PrFe4P12 is a metallic conductor, and has no bandgap.

Ag5P(S2Cl)2 has a 2.71 eV bandgap.

BP is a semiconductor. Its bandgap is around 2.0 eV.

It takes approximately 1.87 eV to lift an electron across the bandgap of Cd2P3Cl.

The bandgap of AgBi(PSe3)2 is about 1.4 eV.

What is the bandgap of Pb2P2S6? It is 2.57 eV.